With a bandgap of 2.7 eV, AGS (AgGaS2) is a semiconductor. RuGa2 has a 0.42 eV bandgap. TlGaSnSe4 possesses a bandgap of approximately 1.95 eV. For Ga2O3 (β), Eg = 4.85 eV. Ga0.2In1.8Se3 (Eg = 1.98 eV) is a semiconductor. Vanadium-gallium is metallic, so its bandgap is 0 eV.